The band gap is 3.28 eV for Gd2MoO6, 0 eV for GdPt3Si, 0 eV for GdRh3C, 2.34 eV for GdBi2ClO4, 2.42 eV for SrHgGeSe4, 0 eV for Y2AlGe3, 0 eV for V5Ge3, 2.5 eV for Ag2ZnGeS4, 1.58 eV for AgInGeSe4 and 1.07 eV for Cs2ZnGe3Te8.